Reported measurements

composition	unit cell (experimental)
V (Im-3m)	a = 3.028 Å, 13.88 Å³ per atom
YbAl2Ge2 (P-3m1, 293 K)	a = 4.179 Å, c = 7.069 Å, 21.38 Å³ per atom
Mg0.968Fe0.032B2 (P6/mmm, 295 K)	a = 3.082 Å, c = 3.511 Å
SmFe4As12 (Im-3)	a = 8.3 Å
BaMn2P2 (I4/mmm)	a = 4.037 Å, c = 13.061 Å
SnBi6Te10 (R-3m, powder)	a = 4.383 Å, c = 102.42 Å
KBF4 (Pnma, powder, 293 K)	a = 8.669 Å, b = 5.486 Å, c = 7.034 Å
LaCo4P9Si3 (Im-3, filled skutterudite, 300 K)	a = 7.861 Å
LiB3O5 (Pna21, 198 K)	a = 8.501 Å, b = 7.404 Å, c = 5.211 Å, 9.11 Å³ per atom
PbSe2O5 (P21/c, 295 K)	a = 4.515 Å
Pt2.016Ir0.012Fe0.983Ni0.962Cu0.027 (P4/mmm)	c = 3.635 Å
HfNiSn (F-43m, powder, half-Heusler)	a = 6.08 Å
GaH12C3N (R3m, 150 K)	a = 9.297 Å, c = 6.665 Å, 9.78 Å³ per atom
Ho2SbO2 (I4/mmm, 293 K)	c = 13.039 Å
ZnH4C5N2O5 (P21/c, 295 K)	9.88 Å³ per atom
C15H36AuN3Si2 (C2/c, 200 K)	9.64 Å³ per atom